composition & method & value [Cu fraction x of the Cd sites] \\
\hline
Cr2CdS4 (Fd-3m): Solubility limit of Cu on the Cd site of CdCr2S4: on the Cd-rich side, single-phase Cd1-xCuxCr2S4 spinel is obtained only up to x = 0.2 (20% of Cd replaced by Cu) & experiment & 0.2 \\